Some typical values of the band gap are 0 eV for molybdenum mononitride, 3.58 eV for LiLu(MoO4)2, 0 eV for ScMo6S8, 0 eV for Mo3Os, 0 eV for V3PN, 3.28 eV for Zn2NBr, 2.3 eV for CaSnN2, 5.0 eV for Si2Al4O4N4, 0.7 eV for indium nitride and 1.36 eV for (NH4)2PtI6.